Another example is Lu0.5Pr0.5VO4, with a bandgap of 3.21 eV. The bandgap in lutetium(III) nitride (LuN) amounts to 1.6 eV. LuRuB2 is a metallic conductor, and has no bandgap. AgLu(MoO4)2 has a 3.08 eV bandgap. The conduction band of Cd(LuS2)2 lies approximately 2.5 eV above its valence band. LuRu2 is metallic, so its bandgap is 0 eV.